Table 9. Energy gap of some solids
Material	Eg (eV)
CeCd3P3	0.75
Zn0.11Cd0.89Se	1.82
Li2CdSnS4	3.26
CdCl2	6.4
Cd3In2Te6	1.16
Cd2NF	2.48